Values from experiment

| composition | elastic constant C25 [GPa], measured |
|---|---|
| LiAl(SiO3)2 (C2/c) | 1.4 |